Values from experiment

composition & method & value [Ni fraction x on the Sn site] \\
\hline
BaSnO3 (Pm-3m, powder): Approximate solubility limit of Ni on the Sn site: the largest x at which BaSn1-xNixO3 was found to form a single-phase solid solution, with compositions tested up to x = 0.20 & experiment & 0.1 \\